Copper ditelluride (CuTe2) is a metal (Eg = 0 eV).

Rb2CuCl2Br2 is known to have a bandgap of about 1.88 eV.

The bandgap in Cu2.10Zn1.02Ge0.77Si0.20Se4 amounts to approximately 1.41 eV.

How wide is the bandgap in Ti0.99Cu0.01O2? It's about 3.08 eV.

Cu2BaSnSeS3 possesses a bandgap of approximately 1.8 eV.

How wide is the bandgap in ScCuS2? It's 2.05 eV.